La(FeAs)2 (I4/mmm, polycrystal, 295 K) by measurement -> unit cell a = 3.938 Å, c = 11.732 Å
Co1.7Mn1.3Ga (F-43m) by measurement -> unit cell a = 5.791 Å
Na5Pr(WO4)4 (I41/a, powder, 300 K) by measurement -> unit cell a = 11.581 Å, c = 11.485 Å
Nd2Be2SiO7 (P-421m, powder, 295 K) by measurement -> unit cell a = 7.461 Å
GaSb4Cl4 (Pna21) by measurement -> unit cell a = 17.549 Å, b = 9.917 Å, c = 12.858 Å, 31.08 Å³ per atom
C6H6O4N3 (P21/c, 293 K) by measurement -> unit cell 9.86 Å³ per atom
Gd3CoGaS7 (P63, powder) by measurement -> unit cell c = 6.092 Å
Sr2FeMoO6 (I4/m, powder, 295 K) by measurement -> unit cell a = 5.581 Å, c = 7.907 Å
KLiTe (P4/nmm, powder) by measurement -> unit cell a = 4.839 Å
TbNiH3SO7 (Pnma, 223 K) by measurement -> unit cell a = 7.044 Å, b = 7.242 Å, c = 10.333 Å, 10.14 Å³ per atom
K2SnCl6 (P21/c, powder, 40 K) by measurement -> unit cell a = 6.983 Å, b = 7.012 Å
Ti3SiC2 (P63/mmc) by measurement -> unit cell a = 3.065 Å, c = 17.635 Å, 11.96 Å³ per atom
CsGeBr3 (R3m, powder) by measurement -> unit cell a = 7.899 Å, c = 9.998 Å
KTbMo2O8 (Pbcn, 100 K) by measurement -> unit cell a = 5.083 Å, b = 18.127 Å, c = 7.987 Å, 15.33 Å³ per atom
Na2Al2Si3O10 (C2) by measurement -> unit cell 12.96 Å³ per atom
Zr5Pb3 (P63/mcm) by measurement -> unit cell a = 8.529 Å, c = 5.852 Å, 23.04 Å³ per atom
Na3YCl6 (P21/c, 293 K) by measurement -> unit cell a = 6.856 Å, b = 7.255 Å
Cs3CoBr5 (I4/mcm, 4.2 K) by measurement -> unit cell a = 9.46 Å, c = 15.04 Å
Y1.4La0.6Ni7 (R-3m, 3-layer polytype) by measurement -> unit cell a = 4.993 Å, c = 36.412 Å
SrPdPb (Pnma, 295 K) by measurement -> unit cell a = 7.646 Å
MnInPd2 (Fm-3m, polycrystal) by measurement -> unit cell a = 6.373 Å
RbLaS2 (R-3m, 293 K) by measurement -> unit cell a = 4.296 Å, c = 22.93 Å, 30.54 Å³ per atom
Gd2O2S (P-3m1, powder) by measurement -> unit cell a = 3.852 Å
LaNi5 (P6/mmm) by measurement -> unit cell c = 3.983 Å
WSCl4 (P-1) by measurement -> unit cell c = 8.278 Å
PH3C6O (Pnma, 100 K) by measurement -> unit cell a = 6.865 Å, b = 9.782 Å, c = 9.328 Å, 14.24 Å³ per atom
ScGa (Cmcm) by measurement -> unit cell a = 4.022 Å, b = 10.205 Å, c = 3.895 Å, 19.98 Å³ per atom
NaVO2 (C2/m, powder, 91.5 K) by measurement -> unit cell a = 5.176 Å, b = 3.008 Å, c = 5.634 Å
FeSe (P4/nmm, tetragonal PbO-type) by measurement -> unit cell a = 3.784 Å, c = 5.502 Å
CuPtF6 (P-1) by measurement -> unit cell a = 4.952 Å, b = 4.985 Å, c = 9.624 Å
HoHSe (P-6m2) by measurement -> unit cell a = 3.816 Å
MnFe2Si (Fm-3m) by measurement -> unit cell a = 5.59 Å, 10.92 Å³ per atom